Consider Al0.25Ga0.25In0.5P, which has an energy gap of 2.25 eV.

For GaFeO₃, the energy gap is 2.7 eV.

BGGS (BaGa₂GeS₆)'s energy gap is about 3.26 eV.

The energy gap of Ca₂GeGa₂S₆O is approximately 3.15 eV.

CuGaS0.5Se1.5 and GaP0.8As0.2 have energy gaps of 1.87 and 2.2 eV, respectively.

Ga0.75In0.25Sb exhibits an energy gap of 0.5 eV.

Ni₂MnGa is a metal (Eg = 0 eV).

Ga0.8In1.2Se3 has a 2.19 eV energy gap.

What is the energy gap of Mo₂GaC? It has none, as it is a metal.